Experimental results

Experiment gives BaBPO5 (P3121) a Eu2+ absorption energy of 3.42 eV.

Experiments find that CsI (Pm-3m) has a Eu2+ absorption energy of 2.97 eV.

Experiments find that CaS (Fm-3m, from compiled spectroscopic data) has a Eu2+ absorption energy of 2.07 eV.

Experiments find that NaCl (Fm-3m) has a Eu2+ absorption energy of 3.02 eV.